Another example is Ni(HO)₂, with a bandgap of approximately 3.5 eV.

The bandgap in CoGa₂O₄ amounts to 3.55 eV.

Zn0.51Ga0.49N0.49O0.51 possesses a bandgap of 2.65 eV.

How wide is the bandgap in SrSi₂O₂N₂? It's 5.88 eV.

CaMnGe₂O₆ exhibits a bandgap of about 3.44 eV.

Ca₂MgSi₂O₇ is an insulator. Its bandgap is 7.0 eV.

What is the bandgap of BaTi(PO₄)₂? It is around 3.8 eV.

Ba₂CdTeO₆ has a bandgap of approximately 3.3 eV.

Consider MgTiO₃, which has a bandgap of about 3.7 eV.

MnCr₂O₄ has a 2.5 eV bandgap.